Reported measurements

compound	value (measured) [cm-1]
PbI2 (P-3m1): Approximate frequency of the A1g Raman mode (out-of-plane iodine vibration) in bulk PbI2, the thick end of a thickness series; reported as about the same as in two-layer and nine-layer sheets	96
Ga2O3 (R-3c, film): Frequency of the lower A2u infrared TO phonon of corundum Ga2O3 with 36% of Ga replaced by Al; up from 271.5 cm-1 with no Al	296.4
InAs (F-43m, film, 80 K): Approximate frequency of the InAs-like TO phonon in InAs1-xNx with x = 0.83%, coherently strained on InAs, at 80 K (down from 220 cm-1 in N-free InAs, through both strain and alloying)	215
CaSe (Fm-3m): Photon energy of the D excitation band of Bi3+ dopants in CaSe, assigned to charge transfer from the Bi 6s2 ground level up to the host's conduction band; Bi amount not stated	29035